TaPdTe5 is a metal (E_g = 0 eV). Going from GdPdBi to Li2PdO3, the band gap rises from 0.08 eV to 2.29 eV. For PdSi, the band gap is zero.